Ti2S
Band gap: 0 eV

BiCuOS0.5Se0.5
Band gap: 0.89 eV

Na2ZnSnS4
Band gap: 3.1 eV

PbGa2S4
Band gap: 2.38 eV

Na2CuSbS3
Band gap: 1.8 eV

RbBiS2
Band gap: 1.36 eV